Cu1.85Zn0.66Cd0.44SnS4.1
Gap: 1.41 eV

Tl2SnTe5
Gap: 0.25 eV